Eg(zirconium oxide) = 5.8 eV.

The band gap of ZrRuAs is 0 eV, as it is metallic.

Zirconium nickel stannide exhibits a band gap of around 0.46 eV.

The accepted value for the band gap of zirconium(IV) sulfide (ZrS2) is 1.68 eV.

For Zr3Al2, the band gap is zero.

How wide is the band gap in Ba2ZrTiO6? It's approximately 3.3 eV.

It takes around 1.0 eV to lift an electron across the band gap of NaZrCuSe3.

Zr0.75Nb0.25B2 is metallic, so its band gap is 0 eV.

With a band gap of 1.4 eV, NaZrCuS3 is a semiconductor.

Zirconium monosulfide (ZrS) is a metal (Eg = 0 eV).